Some typical values of the energy gap are 0 eV for Rb0.25WO3, 4.95 eV for SmNbO₄, 0.15 eV for K0.3MoO3, 1.32 eV for Dy₄O₄Se₃, 5.6 eV for In(PO₃)₃, 0.9 eV for BiMnO₃, 7.15 eV for Lu₂Si₂O₇, 2.6 eV for Mn₃TeO₆, 1.9 eV for LaTaO₂N and 2.8 eV for CrOCl.